Band gap
- Cd0.9482Zn0.0518Te: 1.54 eV
- tin monotelluride (SnTe): 0.18 eV
- Ca2CdTeO6: 3.9 eV
- Li2TeS3: 1.95 eV